SnS1.4Se0.6
Band gap: 1.65 eV

tin(IV) nitride (Sn3N4)
Band gap: 1.55 eV